MoVC has a band gap of 0 eV. It is a metal.

Tc₃Mo is a metal ($E_g$ = 0 eV).

AlMo₃ has a band gap of 0 eV. It is a metal.

IrMo₃ is a metallic conductor, and has no band gap.

HfMo₂ has a band gap of 0 eV. It is a metal.

The band gap of GdMo₆S₈ is 0 eV, as it is metallic.